Ti0.99Sn0.01O2
Bandgap: 3.32 eV

Bi₂OS₂
Bandgap: 0.99 eV

TiOF₂
Bandgap: 2.97 eV

NdO
Bandgap: 0 eV

Fe(IO₃)₃
Bandgap: 2.1 eV

BaGeOS₂
Bandgap: 4.43 eV